Measured properties

compound & method & value [cm-1] \\
\hline
Bi (R-3m, 295 K): Raman frequency of the lower of two Sb-induced modes (assigned by the authors to Sb-Sb Eg) with 5% of the Bi replaced by Sb, at room temperature & experiment & 117.58 \\
MgSiO3 (R-3): Wavenumber of the higher of two infrared O-H stretching bands with O-H nearly perpendicular to c that hydrogen adds to ilmenite-type MgSiO3 (akimotoite) holding 350 ppm by weight H2O as hydroxyl. The hydrogen came in as water during growth, so it may be paired with cation vacancies rather than be an isolated interstitial & experiment & 3320 \\
S (R-3, polycrystal, 295 K): Raman frequency of the A1g symmetric S-S stretching mode of rhombohedral S6 compressed to 8.3 GPa at room temperature (470 cm-1 at ambient pressure in earlier work) & experiment & 475.7 \\
ZnCu2SiS4 (Pmn21): Downward shift of the most intense A1 Raman mode when all the S is replaced by Se (Cu2ZnSiS4 to Cu2ZnSiSe4, x = 0 to 1); approximate, and positive means the frequency is lower in the selenide & experiment & 169 \\